Table 1. Band gap of some solids
Material	E_g (eV)
ZnFe4CoO8	1.31
holmium orthoferrite (HoFeO3)	2.07
iron thiogermanate	1.36
Ca2FeOsO6	1.2
iron(III) oxychloride	1.9
Sc6FeTe2	0